Experimental results

Q: What band gap has been measured for LiGaTe2 (I-42d)?
A: 2.41 eV.

Task: give the experimental result for Ga2O3 (C2/m, film, beta (monoclinic), optical transmittance).
Answer: band gap 5.0 eV

Task: give the experimental result for Zn2Mo3O8 (P63mc, photoelectrochemical photocurrent spectrum).
Answer: band gap 1.55 eV

Q: What band gap has been measured for ZnO (P63mc, powder, photoluminescence, 10 K)?
A: 3.37 eV.

Task: give the experimental result for LiTaO3 (R3c, powder, diffuse reflectance).
Answer: band gap 4.53 eV

Task: give the experimental result for Cs2Ga2S5 (C2/c, powder, diffuse reflectance).
Answer: band gap 2.91 eV

Q: What band gap has been measured for Al0.83Ga0.17As (F-43m, photoluminescence, 2 K)?
A: 2.14 eV.

Task: give the experimental result for Cu2CdGeS2.4Se1.6 (Pmn21, quantum-efficiency edge, 295 K).
Answer: band gap 1.75 eV

Task: give the experimental result for AgGa0.31In0.69Se2 (I-42d, film, optical transmission and reflection).
Answer: band gap 1.45 eV

Task: give the experimental result for Sr2CrReO6 (Fm-3m, film, optical absorption and electrical transport).
Answer: band gap 0.21 eV

Q: What band gap has been measured for Cu2CdGeSe4 (I-42m, tetragonal stannite, optical absorption, 300 K)?
A: 1.2 eV.

Q: What band gap has been measured for Si (P63/mmc, 4-layer polytype, optical transmission)?
A: 1.2 eV.

Task: give the experimental result for CdGa2O4 (Fd-3m, powder, diffuse reflectance).
Answer: band gap 3.5 eV

Q: What band gap has been measured for YbB12 (Fm-3m, cubic, NaCl-type arrangement of Yb and B12 cubo-octahedra, dc resistivity)?
A: 0.01 eV.

Task: give the experimental result for Nb0.78Ta0.22CuO3 (C2/m, UV-Vis diffuse reflectance).
Answer: band gap 1.97 eV

Q: What band gap has been measured for SrGeS2O (P212121, UV-vis diffuse reflectance, 298 K)?
A: 3.9 eV.

Q: What band gap has been measured for Tl0.8In0.8Sn0.2Se2 (I4/mcm, photoconductivity maximum, 300 K)?
A: 1.79 eV.

Q: What band gap has been measured for KYGeS4 (P21)?
A: 3.15 eV.

Q: What band gap has been measured for Cu2ZnGeS1.56Se2.44 (I-4, external quantum efficiency edge)?
A: 1.62 eV.

Task: give the experimental result for BiAgOSe (P4/nmm, powder, optical characterization).
Answer: band gap 0.96 eV

Task: give the experimental result for Cu2ZnGeS2.04Se1.96 (I-4, external quantum efficiency edge).
Answer: band gap 1.71 eV

Task: give the experimental result for CaTaO2N (Pnma, powder, orthorhombic perovskite, diffuse reflectance).
Answer: band gap 2.4 eV

Task: give the experimental result for Cu2ZnSn0.5Ge0.5S4 (I-4, UV-vis diffuse reflectance).
Answer: band gap 1.94 eV

Q: What band gap has been measured for Sn0.97Cu0.03O2 (P42/mnm, film, optical transmission)?
A: 3.8 eV.

Task: give the experimental result for GeSe (Pnma, nanostructure, 2.8 nm, diffuse reflectance).
Answer: band gap 1.27 eV

Q: What band gap has been measured for CuGa0.99In0.01Se2 (I-42d, absorption edge from reflectance and transmittance)?
A: 1.66 eV.

Task: give the experimental result for Ca2CdAs2 (Cm, UV/vis absorption).
Answer: band gap 1.0 eV

Q: What band gap has been measured for KBiSe2 (Fm-3m, diffuse reflectance)?
A: 0.84 eV.

Q: What band gap has been measured for ZnIn2S4 (R3m, optical absorption at room temperature)?
A: 2.86 eV.

Task: give the experimental result for Sr(ZnN)2 (P-3m1, powder).
Answer: band gap 1.6 eV

Q: What band gap has been measured for AgInSe2 (I-42d, optical absorption edge, 295 K)?
A: 1.22 eV.

Task: give the experimental result for RbBr (Fm-3m, at an uncertain temperature).
Answer: band gap 7.5 eV